Band gap
- TiTe₂: 0 eV
- RhTeCl: 0.7 eV
- TeI (α): 1.32 eV
- Zn₂Te₃O₈: 3.75 eV
- NbTe₄: 0 eV
- ZnTe: 2.26 eV
- K₂ZnTe₂: 3.0 eV
- Cd0.877Zn0.123Te: 1.58 eV
- TeY: 0 eV
- Cd0.2995Hg0.7005Te: 0.23 eV